The band gap of Ca₅C₆₀ is 0 eV, as it is metallic. For Ca₂SnO₄, the band gap is approximately 5.05 eV. Ca0.999Eu0.001MgSi2O6 has a band gap of about 7.9 eV. CaAl₂Si₂ is a metal (Eg = 0 eV).